The gap is 2.5 eV for Al₄SiC₄, 0 eV for Ta₂Al, 4.88 eV for (Al0.11Ga0.89)2O3, 0 eV for Cr₂AlC, 0 eV for UAl₃, 0 eV for Zr₂Al, 0 eV for Al, 6.0 eV for NaAl₁₁O₁₇, 0 eV for TiAl and 1.82 eV for LiAlB₁₄.